formula, source, field gradient asymmetry
"LiH2PO4 (Pna21, by nuclear magnetic resonance, on a single crystal, for Li)", measured, 0.37
"LiGaO2 (Pna21, by solid-state NMR, on a powder, for Ga)", measured, 0.37
"InI (Cmcm, give or take 0.1, at room temperature, by solid-state NMR, on a powder, for In)", measured, 0.7
"Cs2SO4 (Pnma, give or take 0.1, by solid-state NMR, for S)", measured, 0.4